Take the band gap of GaAs0.25Sb0.75 to be around 0.68 eV.

Ga2O3 (β) has a band gap of approximately 4.85 eV.

Gd3Ga3Al2O12 possesses a band gap of 5.96 eV.

With a band gap of 4.15 eV, lithium thiogallate (LiGaS2) is a wide-gap material.

Ga0.2In0.8Sb is known to have a band gap of approximately 0.23 eV.

Ho3GaS6 has a 3.03 eV band gap.

Consider Y3GaS6, which has a band gap of 2.88 eV.

Ga4SnSe7 is a semiconductor whose band gap is around 2.55 eV.

Cu0.88Ga0.815Ge0.17S2 has a band gap of 2.15 eV.

Zn0.9Ga0.1N0.1O0.9 is characterized by a band gap of 2.82 eV.